BaFe1.79Se3
Forbidden gap: 0.3 eV

GdFe2BiO6
Forbidden gap: 1.8 eV

CsFe2As2
Forbidden gap: 0 eV

Sr2FeGe2S6O
Forbidden gap: 2.24 eV

iron tetraboride
Forbidden gap: 0 eV

La4FeSb2S10
Forbidden gap: 1.0 eV

NaFe(WO4)2
Forbidden gap: 2.3 eV

Ba3Fe2O5Cu2S2
Forbidden gap: 1.03 eV

FeSi4P4
Forbidden gap: 1.18 eV

FePd3
Forbidden gap: 0 eV